K₂Zn₃Se₄
Bandgap: 3.0 eV

ZnCd₄Te₅
Bandgap: 1.64 eV

Cd0.877Zn0.123Te
Bandgap: 1.58 eV

ZnHg₃S₂Cl₄
Bandgap: 2.65 eV

Ag₂ZnSiS₄
Bandgap: 3.28 eV

MgZn₃Te₄
Bandgap: 2.4 eV

BaZn₂As₂
Bandgap: 0.23 eV

ZnAl₂S₄
Bandgap: 3.42 eV

Zn₃P₂
Bandgap: 1.5 eV

ZnRh₂O₄
Bandgap: 2.2 eV